Forbidden gap
- indium(I) bromide: 2.13 eV
- InMg3: 0 eV
- InTl: 0 eV
- tetraindium tritelluride (In4Te3): 0.48 eV
- Ga1.8In0.2O3: 4.36 eV
- Mg2In: 0 eV
- yttrium indate: 3.8 eV
- Ga0.2In1.8Se3: 1.98 eV
- ZnIn2S4 (hexagonal): 2.29 eV
- InAs0.66P0.34: 0.7 eV